Take the band gap of Cu3SbSe4 to be approximately 0.31 eV.

For CuIn5Se8, E_g = 1.32 eV.

EuCu3Fe4O12 exhibits a band gap of around 0.12 eV.

For SnCu5, the band gap is zero.

CuNbO3 (monoclinic)'s band gap is about 2.0 eV.

RbTb2CuSe4 is known to have a band gap of about 1.62 eV.